Reported measurements

Mg (P63/mmc, 298 K) by measurement -> unit cell a = 3.21 Å, c = 5.21 Å, 23.2 Å³ per atom
SnO2 (P42/mnm, nanostructure) by measurement -> unit cell a = 4.76 Å, c = 3.19 Å
Na2P3HO9 (P-1) by measurement -> unit cell 12.5 Å³ per atom
EuNiO3 (Pnma, powder, 100 K) by measurement -> unit cell a = 5.47 Å, b = 7.52 Å, c = 5.28 Å
K2TeH6SeO10 (C2/c, 293 K) by measurement -> unit cell 12.4 Å³ per atom
In0.87499Pb0.12501 (I4/mmm, 78 K) by measurement -> unit cell c = 5.02 Å
C26H18N4Ni (Cmc21, 150 K) by measurement -> unit cell a = 20.43 Å, b = 12.9 Å, c = 6.97 Å, 9.4 Å³ per atom
Mo0.5W0.5 (Im-3m) by measurement -> unit cell a = 3.16 Å
Cu0.178Ag0.822I (F-43m) by measurement -> unit cell a = 6.42 Å
RbGa7 (R-3m) by measurement -> unit cell a = 6.6 Å, c = 28.57 Å, 22.5 Å³ per atom
Ba0.76K0.24Fe2As2 (Fmmm, 1.7 K) by measurement -> unit cell a = 5.57 Å, b = 5.54 Å, c = 13.09 Å
Tm2Ge2O7 (P41212) by measurement -> unit cell a = 6.76 Å, c = 12.29 Å, 12.8 Å³ per atom
Bi2WO6 (Pca21, powder, 298 K) by measurement -> unit cell a = 5.44 Å, b = 16.44 Å, c = 5.47 Å
SmAl20V2 (Fd-3m, 298 K) by measurement -> unit cell a = 14.55 Å, 16.7 Å³ per atom
PrMg12 (I4/mmm) by measurement -> unit cell a = 10.34 Å, c = 5.98 Å, 24.6 Å³ per atom
Sc0.98Er0.02AlO3 (Pnma, 295 K) by measurement -> unit cell b = 7.21 Å
Bi4Te3 (R-3m, rhombohedral natural superlattice of Bi2Te3 quintuple layers and Bi bilayers, hexagonal setting) by measurement -> unit cell a = 4.45 Å, c = 41.89 Å
BaCuSi2O6 (I-4m2) by measurement -> unit cell a = 7.04 Å, c = 11.13 Å, 13.8 Å³ per atom
C6H11F6N2Ta (P212121, 200 K) by measurement -> unit cell a = 9.22 Å, b = 9.76 Å, c = 12.5 Å
MoS1.2Se0.8 (P63/mmc) by measurement -> unit cell c = 12.61 Å
YbTi2Al20 (Fd-3m, 298 K) by measurement -> unit cell a = 14.69 Å, 17.2 Å³ per atom
CuInP2S6 (Cc, powder) by measurement -> unit cell a = 6.1 Å, b = 10.56 Å, c = 13.63 Å
Mn3Cu0.5Ni0.5N0.93 (Pm-3m, 295 K) by measurement -> unit cell a = 3.9 Å
Co0.3Fe0.7Ge (P213, film) by measurement -> unit cell a = 4.68 Å
BaBr2O6 (C2/c) by measurement -> unit cell 18.0 Å³ per atom
Li4Nd3Ge4 (Immm, 200 K) by measurement -> unit cell a = 4.41 Å, b = 6.8 Å, c = 14.65 Å, 20.0 Å³ per atom
Zr2SeN2 (P63/mmc) by measurement -> unit cell a = 3.64 Å, c = 13.16 Å
V2CdP2O10 (Fdd2) by measurement -> unit cell a = 11.57 Å, b = 15.88 Å, c = 7.14 Å, 10.9 Å³ per atom
In2CuAgTe4 (I-42d) by measurement -> unit cell a = 6.31 Å, c = 12.57 Å
Nb1.128Se2 (R3m, 3-layer polytype, 293 K) by measurement -> unit cell a = 3.47 Å, c = 18.86 Å
C9H9FN2O (P-1, 296 K) by measurement -> unit cell 9.8 Å³ per atom
NiSeS (Pa-3) by measurement -> unit cell a = 5.81 Å